{"formula": "B2W (P63/mmc, polycrystal): Solubility of Mo on the W sites of arc-melted WB2, lower bound: the highest Mo share of the metal atoms that gave no MoB2 second phase (beta-MoB2 appears at 40 at%)", "source": "experimental", "value [at% of metal atoms]": 30}